The valence and conduction bands of Si4Al2O2N6 are separated by around 6.2 eV. Mg2Ge0.6Si0.4 possesses a band gap of approximately 0.75 eV. For W5SiB2, the band gap is zero. MgY6Si2S14 is known to have a band gap of approximately 2.26 eV. Another example is Si, with a band gap of about 1.12 eV. For LaIrSi3, the band gap is zero.